Values from experiment

ZrO2 (P42/nmc, nanostructure): Oxygen fractional coordinate z(O) (0.25 is the cubic fluorite site) in tetragonal ZrO2 with 7 mol% Sc2O3 (13% of cations Sc), 10 nm crystallites; up from 0.2164 at 1 mol% Sc2O3, so Sc reduces the oxygen displacement along c | experimental | value 0.23 fractional coordinate
Cu(RhSe2)2 (Fd-3m, powder): Se position parameter u (32e site, Cu at the origin, ideal spinel 0.375) with 9% of the Rh replaced by Pt, against 0.383730 in undoped CuRh2Se4; samples with 1.5 to 9% Pt scatter between 0.3814 and 0.3835 with no steady trend | experimental | value 0.38315 fractional coordinate